Laboratory data

[experimental] Cs3Bi2I6Cl3 (P-3m1, 295 K): thermal conductivity = 0.22 W/(m K)
[experimental] La3Cu3Sb4 (I-43d, subtracted, 300 K): thermal conductivity = 2.5 W/(m K)